Band gap
- CoIn8Y2: 0 eV
- SmCo9Si4: 0 eV